Reported measurements

H5C3SN3 (P21/c, 150 K) | experimental | unit cell 11.26 Å³ per atom
Tl2Cd2S3O12 (P212121, 85 K) | experimental | unit cell a = 10.327 Å, b = 10.345 Å, c = 10.406 Å, 14.63 Å³ per atom
C14H14B2CuN2O8S4 (P-1, 298 K) | experimental | unit cell 11.39 Å³ per atom
CaNiBP2H3O10 (C2/c, 295 K) | experimental | unit cell 9.76 Å³ per atom
VCo2Sn (Fm-3m) | experimental | unit cell a = 5.994 Å, 13.46 Å³ per atom
C9H10ClNO (P-1, 293 K) | experimental | unit cell 10.22 Å³ per atom
PbHg3Ti4O12 (Imm2, powder, orthorhombic ferroelectric quadruple perovskite, 5 K) | experimental | unit cell a = 7.757 Å, b = 7.704 Å, c = 7.702 Å
Fe3Sb2Br4O4 (Cmce, 293 K) | experimental | unit cell a = 6.31 Å, b = 12.396 Å, c = 14.529 Å, 21.85 Å³ per atom